CuIn5Te8
Forbidden gap: 0.94 eV

Ba2InO3F
Forbidden gap: 4.28 eV

Li2In2SiSe6
Forbidden gap: 2.54 eV

U2RhIn8
Forbidden gap: 0 eV

CsInTe2
Forbidden gap: 2.16 eV

InMg3
Forbidden gap: 0 eV